| Material | Eg (eV) |
|---|---|
| ErPdSb | 0.28 |
| EuScCuS3 | 1.63 |
| EuErCuS3 | 1.93 |
| EuAgSeF | 2.11 |
| EuIr2Si2 | 0 |
| EuCuAs | 0 |
| EuFBiS2 | 0 |
| Ba1.9Eu0.1MgSi2O7 | 6.89 |
| EuPdIn | 0 |
| Eu3S4 | 1.7 |